Experimental results

| composition | unit cell, measured |
|---|---|
| Li8Pb3 (R-3m) | a = 4.757 Å, c = 32.05 Å, 19.03 Å³ per atom |
| SrNiGe (Pnma, 293 K) | a = 5.727 Å, b = 4.174 Å, c = 11.4 Å, 22.71 Å³ per atom |
| PrCuSe2 (P21/c) | b = 7.481 Å |
| CuPd (Fm-3m) | a = 3.75 Å |
| Ag6.868Pd5.132 (Fm-3m) | a = 3.997 Å |
| La0.8Sr0.2Ga0.8Mg0.2O3 (Pm-3m, cubic perovskite) | a = 3.914 Å |
| YbCu4Ag (F-43m) | a = 7.083 Å |
| EuCrO4 (I41/amd) | a = 7.223 Å, c = 6.33 Å, 13.76 Å³ per atom |
| H8C2N5ClO (P-1, 120 K) | 9.67 Å³ per atom |
| NaRuO2 (R-3m) | a = 3.018 Å, c = 16.493 Å, 10.84 Å³ per atom |
| C14H18N2S6 (P-1, 100 K) | a = 4.437 Å, b = 7.095 Å, c = 14.093 Å |
| TaTe4 (P4cc) | a = 6.514 Å, c = 6.809 Å, 28.89 Å³ per atom |
| C16H12Br2CuN8 (P-1, 293 K) | 11.72 Å³ per atom |
| NiCoFe (Fm-3m) | a = 3.569 Å |
| C4H2N2O4 (P21/c, 293 K) | a = 5.163 Å |
| As (Cmce) | a = 3.65 Å, b = 11 Å, c = 4.47 Å, 22.43 Å³ per atom |
| NiAu (Fm-3m) | a = 3.84 Å |
| BaCrFeAs2 (I4/mmm, ThCr2Si2 type tetragonal, Cr/Fe disordered, 2 K) | a = 3.979 Å, c = 13.253 Å |
| Ge3N4 (P63/m, powder) | a = 8.032 Å |
| Zn0.24Ga0.76N0.76O0.24 (P63mc) | a = 3.207 Å, c = 5.196 Å |
| Rb2Al2B2O7 (P21/c, 293 K) | 14.91 Å³ per atom |
| Si3Bi4O12 (I-43d) | a = 10.272 Å, 14.26 Å³ per atom |
| RhGe (P213, powder, 295 K) | a = 4.859 Å |
| Ag3Sn (P63/mmc) | c = 4.782 Å |
| Hg2GeSe4 (I-4) | a = 5.679 Å, c = 11.258 Å, 25.93 Å³ per atom |
| C17H15NO4 (P1, 293 K) | 10.02 Å³ per atom |
| ZnCdC4(SN)4 (I-4) | a = 11.135 Å, c = 4.376 Å |
| Ni3As2O8 (P21/c) | 10.79 Å³ per atom |
| CrBr2 (C2/m) | a = 7.114 Å, b = 3.649 Å, c = 6.217 Å |
| C16H10HgN4O2 (P-1, 85 K) | a = 4.555 Å, b = 7.537 Å, c = 10.635 Å |
| Mo2N (I41/amd) | a = 4.2 Å, c = 8 Å, 11.76 Å³ per atom |
| Co0.9Cu0.1Cr2O4 (Fd-3m, nanostructure) | a = 8.308 Å |